VO₂ is a semiconductor whose band gap is about 0.65 eV.

KVO₃ is a wide-gap material with a band gap of approximately 3.1 eV.

It takes about 0.9 eV to lift an electron across the band gap of NaV₂O₅.

Ba3Sc1.5In0.5O5Cu2S2 possesses a band gap of approximately 2.8 eV.